With a band gap of 2.3 eV, KBa2SnS4Cl is a semiconductor.

With a band gap of 2.42 eV, CsSnBr0.99Cl2.01 is a semiconductor.

For Re6Se8Cl2, $E_g$ = 1.58 eV.

Take the band gap of KClO3 to be approximately 8.0 eV.